$E_g$(ErV₂BiO₈) = 2.63 eV. In(PO₃)₃ possesses a band gap of about 5.6 eV. NbO is a metal, with no band gap. With a band gap of 6.6 eV, Y₃Ga₅O₁₂ is an insulator. BiOF possesses a band gap of around 3.6 eV. HoFeO₃ has a band gap of 2.07 eV. It takes about 2.45 eV to lift an electron across the band gap of C₄H₄N₆O₅. How wide is the band gap in LiNiO₂? It's around 0.4 eV. MnCr₂O₄ exhibits a band gap of 2.5 eV. The band gap of Sr₂NiTeO₆ is 3.71 eV.